For LiBiO3, the energy gap is 1.63 eV.

LiNiPO4 is known to have an energy gap of 5.1 eV.

Li2La2Ti3O10 possesses an energy gap of approximately 3.64 eV.

Li2IrO3 is a narrow-gap material with an energy gap of 0.34 eV.